For Nb3In, the band gap is zero.

GaNb4S8 is characterized by a band gap of about 0.13 eV.

Nb0.6Ru0.4 is metallic, so its band gap is 0 eV.

NbC0.5 is metallic, so its band gap is 0 eV.

The band gap of Hg3NbF6 is 0 eV, as it is metallic.

NbSi2 has no band gap: it is a metal.

NbMg2 is a metal (E_g = 0 eV).

The band gap of Nb2Se3 is 0 eV, as it is metallic.

NbS2Cl2 has a wider band gap (1.89 eV) than Nb3Se5Cl7 (1.49 eV).